Ho₄O₄Se₃
Gap: 1.34 eV

PbTe0.5Se0.35S0.15
Gap: 0.33 eV

SnS0.34Se1.66
Gap: 1.41 eV

BaGdCuSe₃
Gap: 1.96 eV

SnS0.83Se1.17
Gap: 1.53 eV

KSmGeSe₄
Gap: 2.2 eV